The gap is 3.41 eV for lead magnesium niobate (Pb₃MgNb₂O₉), 3.5 eV for CsNbWO₆, 0 eV for NbN0.8 and 0 eV for Nb₅Ge₃.